Gap
- Fe(IO3)3: 2.1 eV
- Hg3S2I2: 2.25 eV
- CaI2: 6.0 eV
- Cs2SnI5.28Cl0.72: 1.38 eV
- BaBrI: 5.58 eV
- KI: 6.2 eV
- CsSnIBr2: 1.65 eV
- (K3I)SmB12(GaS4)3: 2.35 eV
- Cs2Au2I6: 1.31 eV
- SnI2: 2.4 eV